Values from experiment

Researchers measured SrEr2O4 (Pnma, from the heat capacity, on a single crystal) and found that its Néel temperature is 0.75 K.
When Ba3TbRu2O9 (P63/mmc, roughly, of the Tb moments, by neutron diffraction, for Tb) is measured, the Néel temperature is 9.8 K.
Researchers measured GdRh2Si2 (I4/mmm, of the Gd moments, by heat capacity and magnetic susceptibility, on a single crystal, for Gd) and found that its Néel temperature is 107 K.
Researchers measured CrBr2 (C2/m, roughly, by elastic neutron scattering, on a single crystal) and found that its Néel temperature is 17 K.
Researchers measured DyIr2Si2 (P4/nmm, from the magnetic susceptibility, on a single crystal) and found that its Néel temperature is 9.4 K.
Researchers measured Li2CoCl4 (Cmmm, by magnetic susceptibility, on a powder) and found that its Néel temperature is 6.8 K.
When TlFeS2 (C2/m, by magnetic susceptibility, on a single crystal) is measured, the Néel temperature is 196 K.
Researchers measured LaMnSbO (P4/nmm, by neutron diffraction, on a powder) and found that its Néel temperature is 255 K.
When Fe2GeO4 (Fd-3m, by neutron diffraction, on a powder) is measured, the Néel temperature is 8.6 K.
Researchers measured PrNi2B2C (I4/mmm, roughly, of the Pr moments, for Pr) and found that its Néel temperature is 4 K.
When Pb2CoTeO6 (P21/c, roughly, from the heat capacity, on a polycrystal) is measured, the Néel temperature is 16 K.
Researchers measured Gd2O3 (C2/m) and found that its Néel temperature is 3.8 K.
When TiNiO3 (R-3, give or take 1, by neutron diffraction, on a single crystal) is measured, the Néel temperature is 22 K.
When MnAl2O4 (Fd-3m, by polarised neutron diffraction, on a polycrystal) is measured, the Néel temperature is 40 K.
Researchers measured Sr2CuTeO6 (I4/m, roughly, by neutron diffraction) and found that its Néel temperature is 29 K.
When DySi2Ru2 (I4/mmm, of the Dy moments, from magnetisation, specific heat and resistivity, on a single crystal and a polycrystal, for Dy) is measured, the Néel temperature is 29 K.
When BaNi2P2O8 (R-3) is measured, the Néel temperature is 24 K.